Table 3. Band gap of some solids
Material	E_g (eV)
ZnIn2Se4	1.82
In0.82Ga0.18As	0.54
KInSnS4	2.3
EuRhIn	0
InMo6Se8	0
In2Se3 (R3m)	1.35